Cs₂ZnGe₃Se₈ has a gap of 2.31 eV. Zn₂TiO₄ is known to have a gap of approximately 3.44 eV. The gap of ZnAs is about 0.9 eV. Cu0.7Zn0.3 is a metal, with no gap. With a gap of 1.54 eV, Cu2.06Zn1.02Ge0.57Si0.41Se4 is a semiconductor. With a gap of approximately 2.65 eV, ZnHg₃S₂Cl₄ is a semiconductor.